Laboratory data

| formula | smallest direct gap [eV], experimental |
|---|---|
| TiO2 (I41/amd, doped, anatase, ARPES, 20 K) | 3.97 |
| GdN (Fm-3m, film, 6.3 nm, optical absorption, 300 K) | 1.58 |
| Ga1.8Fe0.2O3 (C2/m, film, optical transmission) | 4.58 |
| Al0.46Cr0.54N (Fm-3m, film, optical transmission and reflection) | 1.97 |
| WSe2 (P63/mmc, piezoreflectance, 300 K) | 1.62 |
| Ge0.88Sn0.12S (Pnma, nanostructure, diffuse reflectance) | 1.5 |
| CuBiW2O8 (P-1, powder, triclinic, steady-state photoluminescence) | 1.97 |
| SnS0.997Br0.003 (Pnma, absorption edge in a solar cell's external quantum efficiency) | 1.3 |
| Al1.18Ga0.82O3 (R-3c, rhombohedral corundum alpha phase, Mueller matrix spectroscopic ellipsometry, along c, 300 K) | 7.32 |
| CdIn2Se4 (P-42m, photocurrent spectral response in a photoelectrochemical cell) | 1.72 |
| FeSi2 (Cmce, film, beta-FeSi2, optical absorbance, 300 K) | 0.87 |
| MnV2O6 (C2/m, powder, diffuse reflectance) | 1.44 |
| GeS0.29Se0.71 (Pnma, optical absorption) | 1.39 |
| In2HgS4 (Fd-3m, optical reflection) | 1.75 |